The bandgap of Ge2SeS (1.28 eV) is narrower than that of HfS1.36Se0.64 (1.66 eV). For LaS0.813Se0.187F, the bandgap is around 2.53 eV. SbSeBr exhibits a bandgap of 1.84 eV. For SnTe(PbSe)4, the bandgap is 0.14 eV. RbCuZrSe3 is characterized by a bandgap of 0.95 eV.